Na₆ZnS₄
Energy gap: 3.47 eV

NaB₃P₂S₁₀
Energy gap: 3.42 eV

NaBa₄Ge₃S₁₀Cl
Energy gap: 3.49 eV

Ba₃NaN
Energy gap: 0 eV

Na₂Cr₃As₃
Energy gap: 0 eV

Na₈Si₄₆
Energy gap: 0 eV

NaV₂O₅
Energy gap: 0.9 eV

sodium chloride
Energy gap: 8.7 eV

Na₂SrSiS₄
Energy gap: 3.87 eV

sodium bromide
Energy gap: 7.5 eV